Some typical values of the energy gap are 0.16 eV for FeNiSb₆, 0.98 eV for IrSb₂, 1.2 eV for Sb₂Se₃, 0.8 eV for CdGa₄Sb₄Te, 1.0 eV for K₂CsSb and 0 eV for PtSb.